For Ti0.9532V0.0468O2, E_g = 3.12 eV.

The band gap in Lu0.5Yb0.5VO4 amounts to approximately 3.66 eV.